What is the bandgap of Zn0.9Ge0.9Ga0.2N2? It is approximately 3.05 eV. Co2Ge is metallic, so its bandgap is 0 eV. Li2ZnGeS4 has a wider bandgap (4.07 eV) than BaGe7P12 (1.6 eV). For Na2GeSe3, $E_g$ = 2.6 eV. What is the bandgap of Yb3In3Ge2Au? It has none, as it is a metal. Na8Pb2(Ge2S6)2 has a bandgap of around 2.43 eV. Y3Pt4Ge13 has a bandgap of 0 eV. It is a metal. For FeGe, the bandgap is zero. How wide is the bandgap in Ag6Ge10P12? It's around 0.76 eV.